Reported measurements

TbCoSi (P4/nmm, for Tb, 2 K) was studied experimentally, and its ordered moment equals 8.1 μB.
As measured, CeIn3 (Pm-3m, for Ce) is found to have an ordered moment of 0.5 μB.
As measured, Li2CoCl4 (Cmmm, in a crystal that orders only below 7 K, at 3.5 K, by neutron diffraction, on a powder, for Co) is found to have an ordered moment of 2.19 μB.
Cr2F5 (C2/c, powder, for Cr, 2 K) was studied experimentally, and its ordered moment equals 2.66 μB.
NaOsO3 (Pnma, by neutrons and x-rays, for Os) was studied experimentally, and its ordered moment equals 1 μB.
As measured, CrSb2 (Pnnm, by neutron diffraction, for Cr) is found to have an ordered moment of 1.94 μB.
Nd3RuO7 (P21/m, powder, low-temperature monoclinic, for Nd, 1.5 K) was studied experimentally, and its ordered moment equals 2.01 μB.
BaTiCu4P4O17 (P4212, on each Cu site, at 1.5 K, by neutron diffraction, on a powder, for Cu) was studied experimentally, and its ordered moment equals 0.8 μB.
As measured, FeSn2 (I4/mcm, for Fe, 5 K) is found to have an ordered moment of 1.7 μB.
As measured, Bi4Fe5O13F (P42/mbc, powder, tetragonal Cairo pentagonal, phase I, for Fe, 1.5 K) is found to have an ordered moment of 3.92 μB.
TbP (Fm-3m, for Tb, 1.5 K) was studied experimentally, and its ordered moment equals 6.68 μB.
As measured, DyMn6Ge6 (P6/mmm, for Dy, 2 K) is found to have an ordered moment of 9 μB.
YbMnO3 (P63cm, powder, hexagonal, for Yb, 1.5 K) was studied experimentally, and its ordered moment equals 1.77 μB.
Dy2O2Se (P-3m1, for Dy, along c) was studied experimentally, and its ordered moment equals 8.8 μB.
As measured, Ba2CoMoO6 (Fm-3m, for Co, 4 K) is found to have an ordered moment of 2 μB.
As measured, TlBa2YCu2O7 (P4/mmm, powder, for Cu) is found to have an ordered moment of 0.52 μB.
Ca2FeCuSeO3 (P-42m, powder, for Fe, 8 K) was studied experimentally, and its ordered moment equals 4.02 μB.
Cu2OSO4 (C2/m, powder, monoclinic dolerophanite, for Cu, 1.5 K) was studied experimentally, and its ordered moment equals 0.86 μB.
Gd(CuSi)2 (I4/mmm, polycrystal, for Gd, 2 K) was studied experimentally, and its ordered moment equals 7.2 μB.
As4U3 (I-43d, by neutron diffraction, for U) was studied experimentally, and its ordered moment equals 1.82 μB.
As measured, Pu2O3 (P-3m1, below 19 K, by neutron diffraction, on a polycrystal, for Pu) is found to have an ordered moment of 0.6 μB.
UGa3 (Pm-3m, for U) was studied experimentally, and its ordered moment equals 0.74 μB.
LaCoPO (P4/nmm, powder, for Co) was studied experimentally, and its ordered moment equals 0.295 μB.
MnFeP (Pnma, for Fe) was studied experimentally, and its ordered moment equals 0.5 μB.